lead dioxide (PbO₂)
Gap: 1.7 eV

Tl₄PbTe₃
Gap: 0.19 eV

lead tin fluoride
Gap: 3.5 eV

lead selenite
Gap: 3.17 eV